Cs₂BiAgBr₆ is a semiconductor whose band gap is 2.19 eV.

Tl₂TeBr₆ is a semiconductor whose band gap is around 2.06 eV.